{"formula": "TaAs2 (C2/m, monoclinic NbAs2-type, 300 K)", "source": "experimental", "unit cell": "a = 9.338 Å, b = 3.385 Å, c = 7.757 Å"}
{"formula": "Pr2Be2GeO7 (P-421m, powder, 295 K)", "source": "experimental", "unit cell": "c = 4.91 Å"}
{"formula": "SrHIO (Pnma, powder)", "source": "experimental", "unit cell": "a = 7.729 Å"}
{"formula": "Li2ZnGeS4 (Pna21, 296 K)", "source": "experimental", "unit cell": "a = 13.068 Å, b = 7.839 Å, c = 6.216 Å, 19.90 Å³ per atom"}
{"formula": "UTe3Pb2O11 (P21/c)", "source": "experimental", "unit cell": "15.95 Å³ per atom"}
{"formula": "TiVNbMo (Im-3m)", "source": "experimental", "unit cell": "a = 3.185 Å"}
{"formula": "C6H10O5N6S (P-1, 93 K)", "source": "experimental", "unit cell": "9.93 Å³ per atom"}
{"formula": "K2ZnCu3P3O12F (P21/m, 293 K)", "source": "experimental", "unit cell": "12.63 Å³ per atom"}